formula & method & Young's modulus [GPa] \\
\hline
SiO2 (P43212) & experiment & 65 \\
Ti0.82V0.18C (Fm-3m) & experiment & 475 \\
Zr (P63/mmc) & experiment & 97 \\
Ag2Se0.95S0.05 (P212121) & experiment & 35 \\